antimony selenoiodide
Band gap: 1.7 eV

Ba2Mo15Se19
Band gap: 0 eV

BiCuOS0.5Se0.5
Band gap: 0.89 eV

copper cadmium tin selenide (Cu2CdSnSe4)
Band gap: 0.94 eV

Gd2SeO2
Band gap: 3.6 eV

Sn2SbS1.8Se0.2I3
Band gap: 1.6 eV